The energy gap is 2.41 eV in CuGa0.95In0.05S2, against 1.53 eV in CuInS2.